With a band gap of 2.6 eV, silver(I) bromide (AgBr) is a semiconductor.

Another example is niobium(V) bromide, with a band gap of 2.0 eV.

For BiI0.3Br0.7, E_g = 0.2 eV.

Cs2SnCl2.68Br3.32 has a band gap of about 3.55 eV.